Band gap
- TaO2F: 4.1 eV
- AgNbO3: 2.8 eV
- BaLa2Ti3O10: 3.33 eV
- TeO2: 3.8 eV
- Y2O2Bi: 0 eV
- Nd2Sn2O7: 3.5 eV